Measured properties

| compound | value [K/kbar], measured |
|---|---|
| Cr2CdSe4 (Fd-3m): Slope of the ferromagnetic Curie temperature (128 K at ambient pressure) with hydrostatic pressure up to 10 kbar, dTc/dP; negative means that compression lowers Tc | -0.82 |
| LaAgSb2 (P4/nmm): Slope dT/dP of the upper charge-density-wave ordering temperature (about 210 K at ambient pressure, lattice modulation along a) under hydrostatic pressure up to 7.5 kbar (negative means pressure lowers it) | -4.3 |
| Cu3Au (Pm-3m): Rate of change with pressure, dTc/dP, of the chemical order-disorder temperature of Cu3Au (ordered L1_2 to disordered fcc), between 7 and 21 kbar; positive means that pressure raises the ordering temperature | 2.1 |
| AlNi3 (Pm-3m, polycrystal): Approximate slope of the ferromagnetic Curie temperature with hydrostatic pressure, dTc/dp, between 0.2 and 10 kbar in slightly Ni-rich Ni3Al (negative: Tc falls), in the regions of an inhomogeneous sample with Tc of 87 K; two other regions showed no significant shift | -0.3 |
| FeGe2 (I4/mcm): Slope dT_M/dP of the first-order transition temperature between the commensurate collinear antiferromagnet and the incommensurate phase (T_M = 263 K at zero pressure) under hydrostatic pressure, from 0 to 1.6 kbar; positive means T_M rises on compression. The uncertainty is ±0.03 K/kbar, so the shift is zero within error. This is not the 289 K Néel point | 0.03 |